Table 1. Forbidden gap of some solids
Material	Eg (eV)
vanadium trialuminide	0
LaVSb₃	0
TmV₂BiO₈	2.61
CaV₂O₄	0.07
NaV₂O₅	0.9
trivanadium pentoxide (V₃O₅)	0.62